Some typical values of the bandgap are 2.61 eV for Na3BiO4, 0 eV for elemental sodium (Na), 3.6 eV for sodium antimonate (NaSbO3), 2.45 eV for Na2FeH4C5(N2O)3, 2.07 eV for Na0.2K0.8AsSe2 and 1.5 eV for NaSn0.5Fe0.5S2.